| Crystal | Band-gap energy (eV) |
|---|---|
| Na₈Sn₂(Ge₂S₆)₂ | 2.06 |
| CoGe | 0 |
| Cu₂CdGeS₄ | 2.05 |
| Ge₅La | 0 |
| Sr₃GeOS₄ | 4.1 |
| AgAlGeSe₄ | 2.02 |
| Pb0.6Ge0.4Se | 0.4 |
| MnAlGe | 0 |
| Ge0.8Si0.2 | 0.86 |
| Pb₅Ge₃O₁₁ | 3.2 |